Laboratory data

formula & method & value [% of Cu sites (1 muB each)] \\
\hline
Sr2CuO3 (Immm): Concentration of free paramagnetic moments (taken as 1 muB each, from the Curie term of the susceptibility) in Sr2CuO3 with 0.5% of Cu replaced by nonmagnetic Pd, up from 0.04% in the undoped crystal; attributed to the cut Cu chain fragments, not to Pd itself & experiment & 0.28 \\